Dimagnesium nickel tetrahydride possesses a band gap of about 1.68 eV.

What is the band gap of EuNi2P4? It has none, as it is a metal.